SnCu5 is a metallic conductor, and has no energy gap. Take the energy gap of NaHfCuS3 to be 1.5 eV. The accepted value for the energy gap of CuAlBr4 is 4.39 eV. Cs2ZnGe3S8 (Eg = 3.32 eV) is a wide-gap material. What is the energy gap of Cs4PbI6? It is 3.38 eV. Cs2TeBr6 is a semiconductor whose energy gap is approximately 2.2 eV.